When Ti0.9In0.05Nb0.05O2 (P42/mnm, doped, rutile, 40 K) is measured, the static permittivity is 130. When SrF2 (Fm-3m, 300 K) is measured, the static permittivity is 6.465. Researchers measured CaF2 (Fm-3m, fluorite, 81 K) and found that its static permittivity is 6.505. When CsBr (Pm-3m) is measured, the static permittivity is 6.5.